The band gap in U3F12(H2O) amounts to 3.8 eV.

E_g(LaFe0.5Mo0.5O3) = 2.03 eV.

Consider TbO2, which has a band gap of 2.0 eV.

Bi2ZnOB2O6 is a wide-gap material whose band gap is about 3.03 eV.

Ba2Sb2O2S3 is a semiconductor whose band gap is about 2.78 eV.

The band gap in TmVO4 amounts to approximately 3.7 eV.

Take the band gap of Y2SiO5 to be 6.69 eV.

Lu3Al5O12 is known to have a band gap of approximately 7.0 eV.

Another example is Zn2BHO4, with a band gap of 5.33 eV.

RuO2 is a metal (E_g = 0 eV).